Ba3Sc0.5In1.5O5Cu2S2 is a semiconductor. Its band gap is 2.09 eV.

With a band gap of 1.44 eV, Ba3In2O5Cu2S0.5Se1.5 is a semiconductor.